Table 1. Band gap of some solids
Material	Eg (eV)
Sr2Ni0.2Zn0.8TeO6	4.05
BiNiO3	1.1